Experimental results

By experiment, one obtains for Ca(HO)2 (P-3m1) a longitudinal speed of sound of 5.2 km/s.
Measurements on ZrSbIr (F-43m, polycrystal, 97% dense, 295 K) yield a longitudinal speed of sound of 4.5 km/s.
By experiment, one obtains for Eu2ZnSb2 (P63/mmc, ceramic, 97% dense, hexagonal, Zn site half occupied) a longitudinal speed of sound of 3.2 km/s.